Li3PO4 has a wider band gap (8.0 eV) than LiFeP2O7 (2.58 eV).